Manganese selenophosphate (MnPSe3) (E_g = 2.27 eV) is a semiconductor.

For beryllium selenide (BeSe), E_g = 4.2 eV.

The conduction band of Cu1.93Zn0.98Si1.03Se4 lies approximately 2.22 eV above its valence band.

The band gap of Sr2Sb2Se3O2 (1.72 eV) is narrower than that of Rb4GeP4Se12 (2.0 eV).

In2Mo15Se19 is metallic, so its band gap is 0 eV.

KAg3Se2 has a band gap of 1.0 eV.

Li2MnSnSe4 is a semiconductor whose band gap is 2.03 eV.

What is the band gap of niobium diselenide? It has none, as it is a metal.

For Ce4Se3O4, E_g = 1.69 eV.